The band gap of Cu2Sn0.5Si0.5S3 is around 1.4 eV. K(NiS)₂ is metallic, so its band gap is 0 eV. Copper iron sulfide (CuFeS₂) is known to have a band gap of around 0.53 eV. The band gap of Rb₂InP₂S₇ is approximately 3.23 eV. Consider CsAgCdS₂, which has a band gap of 2.42 eV. The conduction band of gallium monosulfide (GaS) lies around 2.5 eV above its valence band. Ce₆Si₄S₁₇ has a band gap of 2.56 eV. The accepted value for the band gap of SnBi₂S₄ is approximately 0.54 eV. Yttrium sesquisulfide is a semiconductor. Its band gap is 2.58 eV. What is the band gap of NbS₃ (P21/m)? It is around 0.38 eV.